Experiment gives VPt2 (Immm, powder) a unit cell of a = 2.724 Å, b = 8.302 Å. Experiment gives AlSiP3 (Pnma) a unit cell of a = 5.861 Å, b = 9.872 Å, c = 6.088 Å, 17.61 Å³ per atom. Experiments find that Li14P2(N2O)3 (P-3, powder) has a unit cell of a = 5.688 Å, c = 8.085 Å. Experiment gives CsO2 (I4/mmm, 293 K) a unit cell of a = 4.477 Å, c = 7.35 Å. Experiment gives MoSe2 (P63/mmc, powder) a unit cell of c = 12.938 Å. Experiments find that Fe0.99Te0.67Se0.33 (P4/nmm) has a unit cell of c = 6.094 Å. Experiments find that Nb0.85Zr0.15 (Im-3m) has a unit cell of a = 3.35 Å. Experiment gives NbSb2 (C2/m, 130 K) a unit cell of 22.25 Å³ per atom.